As measured, Bi12TiO20 (I23, 295 K) is found to have an elastic constant C11 of 112 GPa.

Ta0.6W0.4 (Im-3m, 298 K) was studied experimentally, and its elastic constant C11 equals 352.7 GPa.

As measured, AgCl (Fm-3m, 300 K) is found to have an elastic constant C11 of 59.65 GPa.

As measured, Fe2O3 (R-3c, 298 K) is found to have an elastic constant C11 of 355.9 GPa.

As measured, Bi2Ga4O9 (Pbam, 295 K) is found to have an elastic constant C11 of 143.4 GPa.

As measured, NiAl (Pm-3m) is found to have an elastic constant C11 of 199 GPa.

CdS (P63mc) was studied experimentally, and its elastic constant C11 equals 86.5 GPa.

As measured, Fe2.925Ca0.081Mg0.069Al1.9Si3O12 (Ia-3d, 298 K) is found to have an elastic constant C11 of 302 GPa.

CsI (Pm-3m, 300 K) was studied experimentally, and its elastic constant C11 equals 24.52 GPa.

As measured, Fe0.272Ni0.728 (Fm-3m) is found to have an elastic constant C11 of 230.4 GPa.

ThO2 (Fm-3m, fluorite, 300 K) was studied experimentally, and its elastic constant C11 equals 360.7 GPa.

Tl (P63/mmc, 300 K) was studied experimentally, and its elastic constant C11 equals 40.8 GPa.

As measured, Fe80.49Ga19.5N0.01 (Im-3m) is found to have an elastic constant C11 of 173.4 GPa.

LiI (Fm-3m, 300 K) was studied experimentally, and its elastic constant C11 equals 28.5 GPa.

LiNbO3 (R3c, 296 K) was studied experimentally, and its elastic constant C11 equals 199.2 GPa.

CaF2 (Fm-3m) was studied experimentally, and its elastic constant C11 equals 164 GPa.